Er3GaS6 has a band gap of approximately 3.08 eV.

Consider Ba3In2O5Cu2S0.5Se1.5, which has a band gap of approximately 1.44 eV.

Going from InSb2S4Cl to La3AsS5Br2, the band gap rises from 1.8 eV to 2.83 eV.

Take the band gap of Rh2S3 to be approximately 0.8 eV.

KAgTeS3 possesses a band gap of around 2.4 eV.

The valence and conduction bands of Tl4Sn5S12 are separated by about 1.51 eV.

CsInSnS4 is a semiconductor whose band gap is around 2.92 eV.

Pu3S4 and BaHf0.45Zr0.55S3 have band gaps of 0.5 and 1.88 eV, respectively.